Reported measurements

composition, source, unit cell
SrCa(RuO3)2 (Pnma), experimental, "a = 5.515 Å, b = 7.779 Å, c = 5.496 Å"
"BaFe2As1.42P0.58 (I4/mmm, 300 K)", experimental, "a = 3.932 Å, c = 12.848 Å"
NaAlPO4F (C2/c), experimental, 10.22 Å³ per atom
HfSe4Cl6 (P42/ncm), experimental, "a = 10.884 Å, c = 10.409 Å, 28.02 Å³ per atom"
CuIn0.3Ga0.7SSe (I-42d), experimental, "a = 5.51 Å, c = 10.87 Å"
"Fe3As2H16O16 (C2/m, 298 K)", experimental, 8.83 Å³ per atom
Th2CoB10 (Pbam), experimental, "a = 5.624 Å, b = 11.228 Å, c = 4.185 Å"
KSbSe2 (P-1), experimental, 30.48 Å³ per atom
UInAu2 (Fm-3m), experimental, "a = 6.969 Å, 21.15 Å³ per atom"
Fe3O4 (Fd-3m), experimental, "a = 8.4 Å, 10.58 Å³ per atom"
RbNdS2 (R-3m), experimental, "a = 4.194 Å, c = 22.894 Å"
Tm0.096Sc0.978Y0.926O3 (Ia-3), experimental, a = 10.216 Å
ErP (Fm-3m), experimental, a = 5.595 Å
Sc0.75Ti0.25Al3 (Pm-3m), experimental, a = 4.075 Å
B4.45C (R-3m), experimental, "a = 5.6 Å, c = 12.073 Å"
"Ba3SmInS6 (R-3c, 153 K)", experimental, "a = 12.063 Å, c = 13.853 Å, 26.45 Å³ per atom"
"Ce21Fe8Bi7C12 (Fm-3m, 293 K)", experimental, "a = 16.299 Å, 22.55 Å³ per atom"
"EuB7ClO18 (P21/c, 100 K)", experimental, 12.34 Å³ per atom
CeHg (Pm-3m), experimental, "a = 3.808 Å, 27.61 Å³ per atom"
"CdCO3 (R-3c, powder)", experimental, "a = 4.92 Å, c = 16.295 Å"
"KTiH2S2O9 (P21/m, 150 K)", experimental, 11.88 Å³ per atom
"C34H20F4O2 (P-1, 93.1 K)", experimental, "a = 6.081 Å, b = 9.267 Å"
CuSnH12N2O6 (P-1), experimental, 7.88 Å³ per atom
"C5H6ClN3O2 (P21, 293 K)", experimental, "a = 6.496 Å, b = 9.04 Å, c = 7.263 Å"
"GdB4 (P4/mbm, powder, 295 K)", experimental, "a = 7.144 Å, c = 4.047 Å"
"C18H11F5 (P-1, 183 K)", experimental, "a = 6.091 Å, b = 8.179 Å, c = 14.72 Å"
K2Cr4O13 (Pc), experimental, 16.19 Å³ per atom
"UCu2Ge2 (I4/mmm, polycrystal)", experimental, "a = 4.063 Å, c = 10.229 Å"
"CeRuPO (P4/nmm, powder)", experimental, "a = 4.026 Å, c = 8.256 Å"
"SrMnO3 (Pm-3m, powder, cubic perovskite)", experimental, a = 3.804 Å
AmIO (P4/nmm), experimental, "a = 4.011 Å, c = 9.204 Å, 24.68 Å³ per atom"
La2Ti2SiO9 (C2/m), experimental, "a = 17.029 Å, b = 5.742 Å, c = 7.631 Å"